The band gap in stannic sulfide amounts to about 2.2 eV.

Li₂MnSn₃S₈ is characterized by a band gap of about 1.28 eV.

Li₂BaSnS₄ is characterized by a band gap of approximately 3.07 eV.

How wide is the band gap in Li₂MnSnSe₄? It's 2.03 eV.

Eg(Na₃CuSnSe₄) = 2.07 eV.

The conduction band of SrSn0.8Al0.2O3 lies around 4.0 eV above its valence band.